CsZn0.25W1.75O6 exhibits an energy gap of 3.5 eV.

RhW is a metal ($E_g$ = 0 eV).

The energy gap in NaBiMo1.5W0.5O8 amounts to approximately 3.13 eV.

V has an energy gap of 0 eV. It is a metal.

Consider KV3O8, which has an energy gap of about 1.91 eV.

V2Zn3O8 is characterized by an energy gap of 2.96 eV.